The bandgap of CuCo2S4 is 0 eV, as it is metallic.

PtCoO2 is a metallic conductor, and has no bandgap.

Mg2CoH5 has a bandgap of 2.0 eV.

CeCoGe3 is a metal, with no bandgap.